In₃GaAs₄ is known to have a band gap of 0.57 eV. The band gap of V₂AsC is 0 eV, as it is metallic.